The band gap is 0 eV for Zr5Ge3, 0 eV for ZrSi2, 0 eV for CuZr2, 1.89 eV for BaHf0.365Zr0.635S3, 2.1 eV for ZrS3 and 3.2 eV for BaZr0.92Fe0.08O3.